| Compound | Band gap (eV) |
|---|---|
| KPb2C2O6F | 3.9 |
| K4Hf3Se14 | 2.02 |